BaGa₂SiS₆
Band gap: 3.75 eV

Cu0.88Ga0.815Ge0.17S2
Band gap: 2.15 eV

In0.91Ga0.09As
Band gap: 0.47 eV

GaTe0.65Se0.35
Band gap: 1.8 eV

In₃GaAs₄
Band gap: 0.57 eV

CdGa₂S₄
Band gap: 3.44 eV

GaAs0.25Sb0.75
Band gap: 0.68 eV

Ga0.5In0.5As
Band gap: 0.72 eV

Tl₂InGaTe₄
Band gap: 0.88 eV

GaSb
Band gap: 0.7 eV